CeSn3 has a forbidden gap of 0 eV. It is a metal.

Nb4Sn is a metal, with no forbidden gap.